The bandgap in SbSeBr amounts to approximately 1.84 eV. The bandgap of BiBr0.5I0.5 (0.1 eV) is narrower than that of Cs2PdBr6 (1.6 eV). Going from Hg3Se2Br2 to Cs3Bi1.6Sb0.4Br9, the bandgap rises from 2.22 eV to 2.52 eV. The bandgap of Cs2TiBr6 (1.8 eV) is narrower than that of CuAlBr4 (4.39 eV). Take the bandgap of RbPb2Br5 to be approximately 3.51 eV. Another example is Cs2SnCl2.35Br3.65, with a bandgap of 3.4 eV. The accepted value for the bandgap of Rb2SnBr3Cl3 is 3.14 eV.